Laboratory data

[experimental] KHF2 (I4/mcm): Temperature of the triple point at a pressure of 29 kbar where tetragonal KHF2, the high-temperature high-pressure phase (assigned Pm3m) and the liquid coexist; an absolute temperature, not a shift: value = 451 degC
[experimental] GeTe (R3m): Approximate temperature of the polar rhombohedral to cubic rock-salt transition with 50% of Ge replaced by Sn, down from about 430 °C (703 K) in undoped GeTe: value = 160 degC